The band gap in TaCuS3 amounts to 1.24 eV.

The conduction band of BaGa2SiS6 lies approximately 3.75 eV above its valence band.